What is the band gap of CsCuPSe3? It is around 2.44 eV.

Cs2SnI5.28Br0.72 is characterized by a band gap of around 1.29 eV.